Table 2. Band gap of some solids
Material	E_g (eV)
Pb0.6Ge0.4Se	0.4
CuBiSeCl2	1.33
CsZnYSe3	2.41
LuMo6Se8	0
Ga2.25As0.75Se2.25	1.7
Sr2GeSe4	2.0
ZrSe3	1.1
TlErP2Se6	2.13
PbTe0.45Se0.35S0.2	0.34
ZnSe	2.7